| Crystal | Bandgap (eV) |
|---|---|
| (TaSe4)2I | 0.26 |
| bismuth(III) oxyiodide (BiOI) | 1.79 |
| zirconium(II) iodide (ZrI2) | 0.1 |
| Nb3Se12I | 0.2 |
| mercurous iodide | 2.37 |
| Cs3Bi2I6Cl3 | 2.07 |
| (K3I)SmB12(GaS4)3 | 2.35 |
| AgI (wurtzite) | 3.0 |
| Hg5In2Te8 | 0.7 |
| InSbMoO6 | 2.9 |